The band gap of Pb2Pd(SeO3)2Cl2 is 1.96 eV. TbMn2O5 is known to have a band gap of 1.4 eV.